Cs₂TiAg₂S₄ and Zn₂In₂S₅ have band gaps of 2.44 and 2.62 eV, respectively. With a band gap of 1.8 eV, InSb₂S₄Cl is a semiconductor. Take the band gap of Cu0.8Ag0.2In5S8 to be 1.34 eV. Dithallium sulfide is a semiconductor. Its band gap is around 1.2 eV. For Li₄CdGe₂S₇, the band gap is 3.6 eV.